DyMo6Se8 is metallic, so its band gap is 0 eV.

BaFe2Se3's band gap is 0.25 eV.